Consider FeOCl, which has a band gap of around 1.9 eV. With a band gap of about 3.78 eV, Rb2ZrCl4Br2 is a wide-gap material. La3Se4Cl has a 1.75 eV band gap. Eg(C16H22Cl6F2N2Sn) = 4.24 eV.